Experimental results

- Sn (I41/amd, film, 300 K): work function (lab-measured) 4.3 eV
- Mo (Im-3m, (111) face): work function (lab-measured) 4.4 eV
- LaB6 (Pm-3m, (110) face, 300 K): work function (lab-measured) 2.6 eV
- CeB6 (Pm-3m, (110) face): work function (lab-measured) 2.6 eV
- SrTi0.99Nb0.01O3 (Pm-3m, surface, (100) face, cubic perovskite): work function (lab-measured) 3.9 eV
- Pt (Fm-3m, (331) face): work function (lab-measured) 5.1 eV
- Ga2O3 (C2/m, doped, (010) face, monoclinic beta): work function (lab-measured) 3.3 eV
- BaCu (P63/mmc): work function (lab-measured) 2.5 eV
- GeSe (Pnma): work function (lab-measured) 5.3 eV
- Ag (Fm-3m, (111) face): work function (lab-measured) 4.5 eV
- Ag (Fm-3m, film): work function (lab-measured) 4.2 eV
- Ge2Sb2Te5 (Fm-3m, surface, (111) face, metastable rock salt): work function (lab-measured) 5.1 eV